Reported measurements

formula & method & thermal conductivity [W/(m K)] \\
\hline
Ga2O3 (C2/m, along b, 295 K) & experiment & 27 \\
Cd0.1Zn0.9Te (F-43m, 295 K) & experiment & 4.771 \\
La3Ga5.5Ta0.5O14 (P321, in the basal plane, 300 K) & experiment & 1.2 \\
EuZn2Sb2 (P-3m1, subtracted, 295 K) & experiment & 1.88 \\
FeSe1.6S0.4 (Pnnm, 98.3% dense, subtracted, 300 K) & experiment & 4.47 \\
Cd3As2 (I41/acd, subtracted, 350 K) & experiment & 0.71 \\
Sc0.95Yb0.05BO3 (R-3c, along c, 300 K) & experiment & 19.3 \\
SrCl2 (Fm-3m, 300 K) & experiment & 2.3 \\
CePO4 (P21/c, polycrystal, 298 K) & experiment & 3.14 \\
CsCu2I3 (Cmcm, polycrystal, 98% dense, 300 K) & experiment & 0.18 \\
CdGeP2 (I-42d, 300 K) & experiment & 11 \\
Ba3Zr2S7 (P42/mnm, along c, 295 K) & experiment & 0.45 \\
Tl9BiTe6 (I4/mcm, 300 K) & experiment & 0.47 \\
CuP2 (P21/c, in the basal plane, subtracted, 300 K) & experiment & 4.66 \\
Cu2GeSe3 (Imm2, polycrystal, 295 K) & experiment & 1.9 \\
SnPbS2 (Pnma, in the basal plane, 295 K) & experiment & 1.16 \\
VO2 (P21/c, nanostructure, 432 nm, along a, 340 K) & experiment & 5.8 \\
SnS0.1Se0.9 (Pnma, 98% dense, 300 K) & experiment & 1.148 \\
Zn0.84Be0.04Mg0.12Se (F-43m, 295 K) & experiment & 4.297 \\
Ga2O3 (C2/m, along b, 295 K) & experiment & 22.5 \\
ZrCoSb (F-43m, polycrystal, 300 K) & experiment & 22 \\
LuNiSb (F-43m, polycrystal, subtracted, 300 K) & experiment & 5.9 \\
CdSe (P63mc, 295 K) & experiment & 9 \\
SiC (P63mc, 6-layer polytype, in the basal plane, 300 K) & experiment & 390 \\